| Compound | Bandgap (eV) |
|---|---|
| CaMgZnN2 | 2.45 |
| Sr(ZnN)2 | 1.6 |
| Mn3AlN | 0 |
| CsTaN2 | 2.2 |
| Na2In2GeS6 | 3.17 |
| Na6Si3S8O | 3.57 |